The gap is 0 eV for Pt₃In₂ and 1.36 eV for potassium iodoplatinate.